Reported measurements

Measurements on MnGa4 (Im-3m, by magnetic susceptibility, on several crystals glued together) yield a Néel temperature of 393 K.
Measurements on ZnCr2S4 (Fd-3m, into a helical order, by magnetic susceptibility, on a polycrystal) yield a Néel temperature of 15 K.
Measurements on CaFeAsF (P4/nmm, roughly) yield a Néel temperature of 114 K.
By experiment, one obtains for EuZnGe (P63/mmc, by heat capacity, on a single crystal) a Néel temperature of 7.6 K.
By experiment, one obtains for NdCuSi (P63/mmc, roughly, by electrical resistivity, on a polycrystal) a Néel temperature of 3.2 K.
Measurements on Cl2Fe2O4Sr3 (I4/mmm) yield a Néel temperature of 378 K.
By experiment, one obtains for GdGe2Pd2 (I4/mmm) a Néel temperature of 18 K.
By experiment, one obtains for Gd2Ru2O7 (Fd-3m, of the Ru moments, by bulk magnetic measurements, for Ru) a Néel temperature of 114 K.
By experiment, one obtains for HoNiSi2 (Cmcm, of the Ho moments, by magnetic measurements, on a polycrystal, for Ho) a Néel temperature of 10.5 K.
By experiment, one obtains for CsCoO2 (Cmce, by muon-spin relaxation) a Néel temperature of 423.7 K.
Measurements on AgDySi (P-62m, by neutron diffraction or magnetometry, on a polycrystal) yield a Néel temperature of 11 K.
By experiment, one obtains for PuPd3 (Pm-3m, from the heat capacity, on a polycrystal) a Néel temperature of 24.4 K.
By experiment, one obtains for CuCl2 (C2/m, by heat capacity and magnetic susceptibility, on a single crystal) a Néel temperature of 24 K.
Measurements on TbAl (Pbcm, by magnetisation measurements) yield a Néel temperature of 72 K.
By experiment, one obtains for MnSe (P63mc, by SQUID magnetometry, on a superlattice of 50 nm MnSe and 10 nm CdSe layers) a Néel temperature of 62 K.
By experiment, one obtains for Ba2CaReO6 (I4/m) a Néel temperature of 15.4 K.
By experiment, one obtains for TbTe3 (Cmcm, by neutron diffraction, on a single crystal) a Néel temperature of 6.7 K.
Measurements on SmMn2Ge2 (I4/mmm, of the Mn moments, turning ferromagnetic at 345 K on cooling, by magnetometry and Mössbauer spectroscopy, for Mn) yield a Néel temperature of 385 K.
Measurements on Sr4Fe4O11 (Cmmm, roughly, for the Fe³⁺ sites alone, by magnetic susceptibility, on a single crystal) yield a Néel temperature of 230 K.
By experiment, one obtains for V5S8 (C2/m, from the heat capacity, on a single crystal) a Néel temperature of 32 K.
By experiment, one obtains for GdVO4 (I41/amd, roughly, of the Gd moments, for Gd) a Néel temperature of 2.5 K.
By experiment, one obtains for DyB2C2 (P4/mbm, below quadrupolar ordering at 24.7 K, by heat capacity and magnetic susceptibility) a Néel temperature of 15.3 K.
Measurements on CeSnPt (Pnma, by magnetisation and specific heat, on a single crystal) yield a Néel temperature of 7.5 K.
Measurements on Dy4Ga12Pd (Im-3m, by magnetic measurements, on a single crystal) yield a Néel temperature of 10 K.